Table 8. Band gap of some solids
Material	E_g (eV)
manganese disulphide (MnS2)	2.0
HfS0.51Se1.49	1.35
sodium tetrathiophosphate (Na3PS4)	4.05
BaSF	2.7
mercury sulfide	2.0
zinc disulfide	2.7
Mg(ScS2)2	3.0
TmMo6S8	0
CdSc2S4	2.3
CuSbPbS1.5Se1.5	1.06